Q: What elastic constant C25 has been measured for Ga2O3 (C2/m)?
A: 0.36 GPa.